Table 9. Band gap of some solids
Material	E_g (eV)
Yb(MnSb)2	0.4
NaYbSe2	1.9